La3Tl is metallic, so its forbidden gap is 0 eV.

The valence and conduction bands of LaGdCuO4 are separated by approximately 1.8 eV.

LaPd2As2 is a metal, with no forbidden gap.

Consider LaYbS3, which has a forbidden gap of around 1.6 eV.